What is the energy gap of Na(FeSb₃)₄? It has none, as it is a metal. For ZnSb, the energy gap is around 0.56 eV. Going from BaGa₂Sb₂ to CuSbS₂, the energy gap rises from 0.35 eV to 1.5 eV.